CaMnO₃ has a band gap of 1.55 eV. How wide is the band gap in Cd0.89Mn0.11Te? It's about 1.75 eV. The conduction band of Hg0.85Mn0.15Se lies 0.41 eV above its valence band. The band gap of BiMnVO₅ is about 1.8 eV.